Forbidden gap
- Y3Fe5O12: 2.8 eV
- Ba3In2O5Cu2S1.5Se0.5: 1.65 eV
- Ba2WO5: 3.9 eV
- NH4H2PO4: 6.8 eV
- Sr2InO3CuSe: 1.88 eV
- CsAl0.33W1.67O6: 3.5 eV